According to lab measurements, CaCO3 (R-3c, relative to tetramethylsilane, by solid-state NMR, on calcite in carbonated calcium silicates, for C) has an NMR chemical shift of 168.7 ppm. According to lab measurements, MgO (Fm-3m, relative to aqueous MgCl₂, by NMR, for Mg) has an NMR chemical shift of 26 ppm. According to lab measurements, NaF (Fm-3m, relative to CFCl₃, by magic-angle-spinning NMR, for F) has an NMR chemical shift of -224.2 ppm. According to lab measurements, CaPH5O6 (Cc, relative to 85% H₃PO₄, by magic-angle-spinning NMR, on a powder, for P) has an NMR chemical shift of 1.7 ppm.